Table 3. Forbidden gap of some solids
Material	E_g (eV)
CuBiSCl2	1.44
bismuth monoiodide (BiI)	0.14